AlBMo is metallic, so its energy gap is 0 eV.

The energy gap in CuAlBrCl3 amounts to 4.39 eV.

For MoAl3, the energy gap is zero.

The energy gap of PrTi2Al20 is 0 eV, as it is metallic.

The energy gap of V5Al8 is 0 eV, as it is metallic.

The energy gap of Ta2Al is 0 eV, as it is metallic.

How wide is the energy gap in Al2O3 (sapphire)? It's about 9.0 eV.

YV2Al20 is a metal, with no energy gap.

The energy gap of CeRhAl4Si2 is 0 eV, as it is metallic.

The energy gap of AlAu4 is 0 eV, as it is metallic.